ScV0.3P0.7O4
Band gap: 3.94 eV

Pb₂VO₂(SeO₃)₂Cl
Band gap: 2.41 eV

V₂PbO₆
Band gap: 2.6 eV

BaV₂SeO₈
Band gap: 2.13 eV